Values from experiment

compound & method & unit cell \\
\hline
Er2Rh3Ga (R-3m, polycrystal) & experiment & a = 5.52 Å \\
NiAs2 (Pnnm, powder) & experiment & a = 4.76 Å, b = 5.8 Å, c = 3.54 Å \\